Ba2MgTeO6 (Fm-3m, powder) | experimental | highest zone-centre phonon 724 cm⁻¹